Gap
- Ge0.825Sn0.175: 0.38 eV
- Na3CuSnSe4: 2.07 eV
- ZrNi2Sn: 0 eV
- Pb0.8Sn0.2Te: 0.2 eV
- K2BaSnS4: 3.09 eV
- Zr3Sn: 0 eV